OsZr has a forbidden gap of 0 eV. It is a metal. The conduction band of ZnS0.5Te0.5 lies around 2.36 eV above its valence band. E_g(Zn4B6O12Se) = 4.42 eV. CeMgZn2 has no forbidden gap: it is a metal.